LaNi₅
Band-gap energy: 0 eV

La₂C₃
Band-gap energy: 0 eV

La₃Ge₂S₈I
Band-gap energy: 3.1 eV

LaMg
Band-gap energy: 0 eV

La₃AsS₅Br₂
Band-gap energy: 2.83 eV

LaOMnAs
Band-gap energy: 1.07 eV